What is the forbidden gap of rhenium(VI) oxide (ReO3)? It has none, as it is a metal. LiBi4Nb3O14 exhibits a forbidden gap of approximately 3.0 eV. The forbidden gap of Ba2CoO2Ag2Se2 (1.49 eV) is narrower than that of PbVO3Cl (2.25 eV). The conduction band of Y2Mo4O15 lies 3.5 eV above its valence band. Consider NaSc(SeO3)2, which has a forbidden gap of 5.5 eV.